It takes 2.75 eV to lift an electron across the energy gap of Cu₃TaS₄.

$E_g$(Cu₃TaSe₄) = 2.35 eV.

CuTeCl is a semiconductor with an energy gap of about 1.4 eV.

LaCuGa₃ has no energy gap: it is a metal.

Another example is Cu0.59Ga0.575Ge0.42S2, with an energy gap of around 2.41 eV.

How wide is the energy gap in CuInGeSe₄? It's around 1.26 eV.